As measured, TbTe3 (Cmcm, by a Curie–Weiss fit, on a single crystal) is found to have a Curie-Weiss temperature of -9.66 K.

Mn2Sb2O7 (Fd-3m, by magnetometry, on a powder) was studied experimentally, and its Curie-Weiss temperature equals -49 K.

MnGeO3 (R-3, by magnetic susceptibility, on a powder) was studied experimentally, and its Curie-Weiss temperature equals -245 K.

Ce3In (Pm-3m, from a fit above 70 K, from the magnetic susceptibility, on a polycrystal) was studied experimentally, and its Curie-Weiss temperature equals -50 K.